| Crystal | Bandgap (eV) |
|---|---|
| InTl | 0 |
| Ce3In | 0 |
| indium phosphide | 1.35 |
| In3As2P | 0.7 |
| yttrium indate | 3.8 |
| lithium selenoindate | 2.86 |
| In0.7Ga0.3As | 0.58 |
| mercury indium selenide (HgIn2Se4) | 1.45 |
| HgGaInS4 | 2.41 |
| indium oxide | 2.8 |